Task: give the experimental result for PbTe (Fm-3m, by angle-resolved photoemission, on a single crystal).
Answer: band topology trivial

Task: give the experimental result for PtSe2 (P-3m1, with type-II Dirac points 1.48 eV below the Fermi level, at about 20 K, by angle-resolved photoemission, on a single crystal).
Answer: band topology touching

Task: give the experimental result for Sn (Fd-3m).
Answer: band topology touching

Task: give the experimental result for PbBi2Te4 (R-3m, at 17 K, by angle-resolved photoemission, on a single crystal).
Answer: band topology strong

Q: What band topology has been measured for Te2Pd (P-3m1, a type-II Dirac semimetal)?
A: touching.